KFe2As2 is a metal ($E_g$ = 0 eV). RbEr2AsS7 has a band gap of around 2.42 eV. NdCoAsO has no band gap: it is a metal. The band gap in argon amounts to around 14.2 eV.